Hafnium(IV) oxide possesses a band gap of 5.8 eV.

Another example is hafnium(IV) nitride, with a band gap of 1.8 eV.

KHfCuSe3 is a semiconductor whose band gap is around 1.3 eV.

Consider BaHfN2, which has a band gap of approximately 2.17 eV.

Hafnium disilicide is a metal, with no band gap.

For lead hafnate (PbHfO3), E_g = 3.4 eV.